Table 9. Band gap of some solids
Material	$E_g$ (eV)
iron iodate	2.1
diiron boride (Fe₂B)	0